ZnIn2S4 (hexagonal) has a 2.29 eV energy gap. BaZn(SeO3)2 (E_g = 3.8 eV) is a wide-gap material. Another example is RbZn4As3, with an energy gap of 0.58 eV. The accepted value for the energy gap of ZnFe2O4 is 1.9 eV. What is the energy gap of ZnSc2S2.8Se1.2? It is about 1.83 eV. Zn is a metallic conductor, and has no energy gap. The accepted value for the energy gap of ZnS0.7O0.3 is 3.1 eV. For ZnS2, the energy gap is 2.7 eV. For Ru2YZn20, the energy gap is zero. What is the energy gap of CsZnErSe3? It is about 2.63 eV.